For KSF, the band gap is 9.6 eV. Silicon phosphide (SiP) possesses a band gap of approximately 1.71 eV. Platinum monosilicide (PtSi) is metallic, so its band gap is 0 eV. Manganese silicon nitride (MnSiN₂) has a 3.5 eV band gap. With a band gap of about 5.6 eV, magnesium silicon nitride (MgSiN₂) is an insulator. Pentatitanium trisilicide (Ti₅Si₃) has no band gap: it is a metal. With a band gap of 0.75 eV, Mg2Ge0.6Si0.4 is a semiconductor. Ag₂BaSiS₄ exhibits a band gap of 2.2 eV. The band gap of NbRuSi is 0 eV, as it is metallic. Niobium disilicide has no band gap: it is a metal.